HfSe₃
Band gap: 1.02 eV

MnSe
Band gap: 2.5 eV

Na0.35K0.65AsSe2
Band gap: 2.01 eV

Ba₂As₂Se₅
Band gap: 1.45 eV

Ga2.5As1.5Se1.5
Band gap: 1.6 eV

CuGaS0.5Se1.5
Band gap: 1.87 eV